Bi₂Mo₃O₁₂ is a semiconductor with a gap of about 2.88 eV. What is the gap of Cd0.5Ca0.5O? It is 2.83 eV.